Barium thioaluminate's energy gap is 4.1 eV. The energy gap of BaAlGe is 0 eV, as it is metallic. Gadolinium orthoaluminate has a 7.08 eV energy gap. PrTi2Al20 is a metallic conductor, and has no energy gap.